Values from experiment

V2Al20.2 (Fd-3m, cubic CeCr2Al20-type cage compound, 0 K) by measurement -> shear modulus 50 GPa